{"formula": "CaSnO3 (Pnma, nanostructure, 295 K): Weak ferromagnetic magnetisation per gram at room temperature of nanocrystalline CaSnO3 doped with 3% Bi (undoped powder is mainly diamagnetic with a weak ferromagnetic part); the authors ascribe it to F-centre (oxygen-vacancy) exchange, so it is not a moment of the Bi atom itself, and the abstract does not say which site Bi occupies", "source": "measured", "value [1e-3 emu/g]": 2.6}